KCa2Nb3O10 exhibits a band gap of 3.5 eV. The conduction band of CaMg2N2 lies around 3.2 eV above its valence band. CaNi3 is a metal, with no band gap. CaTa4O11's band gap is 4.4 eV. Take the band gap of Ca2Si to be around 0.9 eV. Ca3Ir4Ge13 is metallic, so its band gap is 0 eV.